Laboratory data

Task: give the experimental result for KCNO (I4/mcm).
Answer: highest zone-centre phonon 2167 cm⁻¹